compound	refractive index (measured)
Ca2.01B2.00Si0.98Al0.02O7 (P-421m, at 589 nm, along c)	1.696
CaFe(SiO3)2 (C2/c, powder)	1.758